Cs₂FeP₂Se₆'s band gap is approximately 2.02 eV. With a band gap of 1.55 eV, Cs₂FeAgCl₆ is a semiconductor. Cesium tribromocuprate(II) has a 1.8 eV band gap. Cs₂Sn₂IBr₅ possesses a band gap of 1.71 eV. Cesium tin trichloride has a 2.8 eV band gap. Eg(CsTl0.84Cl3) = 2.5 eV.